Mo3Al2C is metallic, so its band gap is 0 eV. C8H6Cl2N2 possesses a band gap of approximately 3.8 eV. Trichromium dicarbide is a metal, with no band gap. C24H56BiI9N4's band gap is around 1.58 eV. Take the band gap of copper(I) thiocyanate to be approximately 3.5 eV. Yttrium dicarbide is metallic, so its band gap is 0 eV.